Table 5. Band gap of some solids
Material	E_g (eV)
Cu0.8Ag0.2In5S8	1.34
Cu1.92Zn0.98Ge0.18Si0.85Se4	1.95
LuCu2Si2	0
LaCuSb2	0